LaNb3O9
Band gap: 3.22 eV

NdCoAsO
Band gap: 0 eV

NdSF
Band gap: 2.6 eV

neodymium sesquioxide
Band gap: 4.6 eV